The gap is 2.8 eV for In2O3, 3.14 eV for Sr3Sc2Cu2S2O5, 3.4 eV for BaTi2O5, 2.95 eV for AgAlO2, 1.7 eV for YVO3 and 5.0 eV for YbAlO3.